The valence and conduction bands of Cs2Cd3Te4 are separated by 2.45 eV.

What is the energy gap of Hg0.316Cd0.684Se? It is 1.03 eV.